Cu3Sn is a metallic conductor, and has no bandgap. The conduction band of K2Sn2S5 lies approximately 2.36 eV above its valence band. The bandgap of BaSn(PO4)2 is 3.65 eV. K2Sn2S8 has a bandgap of around 2.16 eV. With a bandgap of about 2.3 eV, CsSn0.28Ge0.72Br3 is a semiconductor. How wide is the bandgap in Sn3PO5F? It's 3.62 eV.